## Fe3Ge (Fm-3m): Lowest fraction of Fe replaced by Ni at which (Fe1-xNix)3Ge is found in the bcc-based cubic phase by X-rays; that phase spans x = 0.15 to 0.5, with the hexagonal phase at x up to 0.05 and the fcc-based phase from x = 0.6
Experimental results
value: 0.15 Ni fraction x in (Fe1-xNix)3Ge